The valence and conduction bands of GeS0.63Se0.37 are separated by approximately 1.42 eV. The gap of SnIn₄S₈ is approximately 2.0 eV. Mo₆S₈Tb has a gap of 0 eV. It is a metal. The conduction band of nickel gallium sulfide lies 1.5 eV above its valence band. For Cs₂Ga₂S₅, the gap is about 2.91 eV. For Cu0.665Ga0.635Ge0.36S2, the gap is approximately 2.28 eV. The conduction band of Ag₂BaGeS₄ lies about 2.12 eV above its valence band. Consider cadmium thiogermanate, which has a gap of approximately 2.52 eV. With a gap of approximately 2.5 eV, Y₄Si₃S₁₂ is a semiconductor. Another example is K₂Cu₂GeS₄, with a gap of 2.3 eV.